Sr₃GeOS₄ has a 4.1 eV band gap. Another example is magnesium germanium phosphide (MgGeP₂), with a band gap of around 2.0 eV. TlInGe₂Se₆ possesses a band gap of around 2.38 eV. The accepted value for the band gap of K₄GeP₄S₁₂ is about 3.0 eV. The accepted value for the band gap of Pb0.91Ge0.09Se is about 0.28 eV. CsSn0.28Ge0.72Br3 is known to have a band gap of about 2.3 eV.